Consider Cd0.9Zn0.1Te, which has a band gap of 1.57 eV.

How wide is the band gap in Cu2CdGeSe4? It's approximately 1.2 eV.

Hg0.8Cd0.2Te possesses a band gap of 0.17 eV.

For Rb2Cd(SeO3)2, the band gap is approximately 4.75 eV.

The accepted value for the band gap of BaCdGeS4 is 2.58 eV.

How wide is the band gap in CdGeAs2? It's 0.53 eV.

The band gap in Tl4CdI6 amounts to approximately 2.8 eV.

Take the band gap of Ag2CdSiS4 to be approximately 2.56 eV.

For CdGa2Se4, the band gap is approximately 2.43 eV.

What is the band gap of K2Au4CdS4? It is 2.79 eV.